The conduction band of K4Hf3Se14 lies 2.02 eV above its valence band. The band gap of K7TaAs4 is 1.8 eV. Take the band gap of potassium bismuthate to be 2.04 eV. KHg is a metallic conductor, and has no band gap.